Measured properties

| formula | value [K per % Ti], lab-measured |
|---|---|
| V2O3 (R-3c, powder): Slope of the temperature of the transition from paramagnetic metal to antiferromagnetic insulator with Ti content in (V1-xTix)2O3, per 1% of V replaced by Ti; nearly linear from x = 0 to about 0.05 (negative: Ti lowers the ordering temperature; approximate) | -23 |